La₄Ti₃O₁₂
Band gap: 3.9 eV

Bi₅O₇I
Band gap: 2.59 eV

SrTi(PO₄)₂
Band gap: 3.6 eV

Si₃(BiO₃)₄
Band gap: 4.35 eV